Reported measurements

compound & method & Grüneisen parameter \\
\hline
Ni (Fm-3m, 295 K) & experiment & 1.9 \\
NaCl (Fm-3m, 298.15 K) & experiment & 1.5 \\
Rb (Im-3m, 295 K) & experiment & 1.3 \\
Ba(CuSe)2 (Pnma, 295 K) & experiment & 2 \\